Values from experiment

Measurements on CaV2O4 (Pnma, powder, orthorhombic CaFe2O4 type, Pnam setting, 300 K) yield a unit cell of a = 9.206 Å, b = 10.674 Å, c = 3.009 Å.
Measurements on KVP2O7 (P21/c) yield a unit cell of 13.21 Å³ per atom.
By experiment, one obtains for C3H3Cl (P-1, 118 K) a unit cell of 11.01 Å³ per atom.
Measurements on CoSbS (Pmn21) yield a unit cell of a = 3.608 Å, b = 4.873 Å, c = 5.852 Å, 17.15 Å³ per atom.
Measurements on Ti6Si7Ni16 (Fm-3m, powder) yield a unit cell of a = 11.257 Å.
Measurements on Ag2Hg7P8I6 (C2/m, 173 K) yield a unit cell of 25.70 Å³ per atom.
Measurements on VMo2S4 (C2/m) yield a unit cell of 16.03 Å³ per atom.
By experiment, one obtains for AlHSO5 (C2/c) a unit cell of a = 7.111 Å, b = 7.031 Å, c = 7.009 Å.
Measurements on SrAg2Sn2 (I4/mmm) yield a unit cell of a = 4.67 Å, c = 11.73 Å, 25.58 Å³ per atom.
Measurements on C37H19N10 (P-1, 293 K) yield a unit cell of a = 7.218 Å, b = 7.689 Å, c = 14.544 Å.
Measurements on HCl (Fm-3m) yield a unit cell of a = 5.46 Å, 20.35 Å³ per atom.
By experiment, one obtains for Pd0.852In0.148 (Fm-3m) a unit cell of a = 3.936 Å.
Measurements on Ba2Cu(BO3)2 (Pnma) yield a unit cell of c = 13.889 Å.
Measurements on ZnH8C2I2N4O2 (P21/c) yield a unit cell of 14.17 Å³ per atom.
Measurements on CsKMoP2O9 (P65, 296 K) yield a unit cell of a = 8.446 Å, c = 21.998 Å, 16.18 Å³ per atom.
Measurements on Nb2Ni(PbO3)3 (Pm-3m, 295 K) yield a unit cell of a = 4.03 Å.